| compound | value [cm2/(V s)], measured |
|---|---|
| Cu2O (Pn-3m, polycrystal, Hall, 300 K): Room-temperature Hall mobility of holes in polycrystalline Cu2O doped with 20 ppm Cr relative to Cu; unchanged from the 90 cm2/(V s) of undoped Cu2O made the same way | 90 |